Bandgap
- Ag2ZrF2(SeO3)2: 3.12 eV
- KZrCuSe3: 0.9 eV